The conduction band of Ba2ScSbO6 lies 4.2 eV above its valence band. For MgTi(NiSb)2, E_g = 0.22 eV. The valence and conduction bands of antimony sulfoiodide are separated by 1.84 eV. Lanthanum chromium triantimonide (LaCrSb3) is a metal, with no band gap. What is the band gap of Nb3Sb? It has none, as it is a metal. The accepted value for the band gap of GeSbBiTe4 is approximately 0.2 eV.